{"formula": "Fe3Ge (P63/mmc, polycrystal): Approximate change in the ferromagnetic Curie temperature of hexagonal (Fe1-xCox)3.3Ge per 1% of the Fe replaced by Co, for x up to 0.10 (negative means it falls; 628 K without Co)", "source": "measured", "value [K per at.% Co]": -3}